The forbidden gap is 2.3 eV for BaY2NiO5, 2.1 eV for YTaN2O, 2.58 eV for yttrium sesquisulfide (Y2S3), 0 eV for YB2Ru3, 0 eV for Ge2Y and 1.21 eV for YMn2O5.